The band gap of PbGa2S4 is about 2.38 eV.

Another example is AgGaTe2, with a band gap of approximately 1.32 eV.

LiGaS2 is a wide-gap material whose band gap is approximately 4.15 eV.

The band gap in GaFeO3 amounts to 2.7 eV.

$E_g$(Ga1.8In0.2O3) = 4.36 eV.

NdGa2 is a metal, with no band gap.